| Material | Gap (eV) |
|---|---|
| Co2B | 0 |
| GdAl3(BO3)4 | 7.08 |
| LiAlB14 | 1.82 |
| CeCo3B2 | 0 |
| B4Rh4Tm | 0 |
| Zn4B6O13 | 5.8 |